Band-gap energy
- yttrium: 0 eV
- Pb3Y: 0 eV
- YVO3: 1.7 eV
- CsZnYSe3: 2.41 eV
- Y2FeC4: 0 eV
- YNi4B: 0 eV
- RhY3: 0 eV
- yttrium diboride (YB2): 0 eV
- yttrium oxide (Y2O3): 5.6 eV
- LaY: 0 eV